Fe0.17ZrSe2 exhibits a bandgap of around 0.43 eV. CsFe₂As₂ is a metal ($E_g$ = 0 eV). CeFe₂Al₁₀ and cadmium iron oxide (CdFe₂O₄) have bandgaps of 0.06 and 2.3 eV, respectively. It takes 1.03 eV to lift an electron across the bandgap of Ba₃Fe₂O₅Cu₂S₂. The bandgap of Co₂FeGa is 0 eV, as it is metallic. Cs₂FeAgCl₆ is a semiconductor whose bandgap is 1.55 eV. Take the bandgap of iron(II) pyroborate to be approximately 3.6 eV. The bandgap of SrFe₂P₂ is 0 eV, as it is metallic. Diiron phosphide (Fe₂P) is metallic, so its bandgap is 0 eV.